Titanium aluminide is a metallic conductor, and has no gap.

SrCo2Al9 has a gap of 0 eV. It is a metal.

TiNi2Al is a metallic conductor, and has no gap.

What is the gap of MgAl? It has none, as it is a metal.